Bi₁₂GeO₂₀ is a wide-gap material whose energy gap is approximately 3.25 eV. BaZr0.999Bi0.001O3 is characterized by an energy gap of approximately 4.9 eV. BaBiClO₂ is a wide-gap material. Its energy gap is around 3.71 eV. What is the energy gap of BiPd? It has none, as it is a metal. Silver bismuth tetraiodide (AgBiI₄) is characterized by an energy gap of about 1.72 eV. LiBi₄Nb₃O₁₄ is known to have an energy gap of around 3.0 eV. NaBi(WO₄)₂ (E_g = 3.47 eV) is a wide-gap material. Bi₂Ga₄O₉ exhibits an energy gap of about 2.75 eV. Bi₁₂SnO₂₀ (E_g = 2.86 eV) is a semiconductor. AgBi₂ is a metal, with no energy gap.